In the laboratory, Co (P63/mmc, the lowest of the measured bulk lifetimes) shows a positron lifetime of 118 ps.